CePt has no band gap: it is a metal.

For cerium dicarbide (CeC2), the band gap is zero.

What is the band gap of Ce7Rh3? It has none, as it is a metal.

CePt3B is a metal (Eg = 0 eV).

The band gap of CeCuAl3 is 0 eV, as it is metallic.

Take the band gap of BaCeCuS3 to be around 1.8 eV.

CeIn2Ni9 is a metallic conductor, and has no band gap.

Another example is Ce2SiS5, with a band gap of approximately 2.34 eV.

CeYbS3 possesses a band gap of 1.3 eV.

CeNi2 has a band gap of 0 eV. It is a metal.